It takes about 3.29 eV to lift an electron across the forbidden gap of thulium orthochromite (TmCrO₃).

For dichromium boride (Cr₂B), the forbidden gap is zero.

For trichromium dicarbide (Cr₃C₂), the forbidden gap is zero.

Strontium chromate is a semiconductor whose forbidden gap is about 2.44 eV.

The forbidden gap of chromium germanium carbide is 0 eV, as it is metallic.

The forbidden gap of trichromium silicide (Cr₃Si) is 0 eV, as it is metallic.